Laboratory data

compound & method & Curie-Weiss temperature [K] \\
\hline
GaGdMg (P-62m, from data above 50 K, by a Curie–Weiss fit) & experiment & -124.5 \\
GeV4S8 (F-43m, fitted from 250 to 400 K, from the magnetic susceptibility, on a single crystal) & experiment & -73 \\
Mn2FeSbO6 (P21/c, roughly, fitted between 300 and 500 K, from the magnetic susceptibility, on a polycrystal) & experiment & -180 \\
TbPtIn (P-62m, in the basal plane, from the magnetic susceptibility, on a single crystal) & experiment & 38.1 \\
BaV3O8 (P21/m, from the magnetic susceptibility, on a polycrystal) & experiment & -26 \\
Ti4MnBi2 (I4/mcm, give or take 3, along c, from the magnetic susceptibility, on a single crystal) & experiment & -9 \\
CrBr3 (R-3, along c, from the magnetic susceptibility, on a single crystal) & experiment & 49.7 \\
Ce5CuPb3 (P63/mcm, from the magnetic susceptibility, on a polycrystal) & experiment & -21.8 \\
CdCr2O4 (Fd-3m, from the magnetic susceptibility, on a polycrystal) & experiment & -71 \\
Ce3Ge6Pd20 (Fm-3m, from the magnetic susceptibility, on a polycrystal) & experiment & -6.1 \\
Ni3TeO6 (R3, from the magnetic susceptibility) & experiment & -49 \\
LiCrGe2O6 (P21/c) & experiment & -6.5 \\